- CeRhIn5 (P4/mmm, tetragonal HoCoGa5 type, 300 K): elastic constant C44 (lab-measured) 43.4 GPa
- Cs2AgBiBr6 (Fm-3m, 293 K): elastic constant C44 (lab-measured) 10.1 GPa